The gap is 3.1 eV for CsMoO3(IO3), 1.02 eV for Cs2TiI6, 3.17 eV for Cs2UCl6, 3.1 eV for CsHgNCl2O3, 4.1 eV for CsCdBr3, 4.4 eV for CsNdTa2O7, 0 eV for C8Cs, 1.41 eV for CsCu5S3, 4.2 eV for CsIO3 and 2.83 eV for Cs3Sb1.48Bi0.52Cl9.